NaH3(SeO3)2 is a wide-gap material. Its bandgap is approximately 4.95 eV. The bandgap in C20H6F12N2S2 amounts to 2.91 eV. Consider NaH4C3N3O4, which has a bandgap of 5.06 eV. How wide is the bandgap in Ba1.764H2.529I? It's approximately 3.1 eV. La(OH)SO4 has a bandgap of approximately 5.18 eV. GdBrH2 possesses a bandgap of 2.66 eV. Consider C24H26N2O2S2, which has a bandgap of 2.74 eV. The bandgap of Rb2HC3N3O3 is about 4.96 eV. Take the bandgap of NiOOH to be 1.75 eV. For SrAlSiH, E_g = 0.63 eV.